Some typical values of the band gap are 2.03 eV for MgSiP2, 1.7 eV for SrZn2P2, 4.3 eV for BaPS3 and 1.54 eV for Ga0.2In0.8P.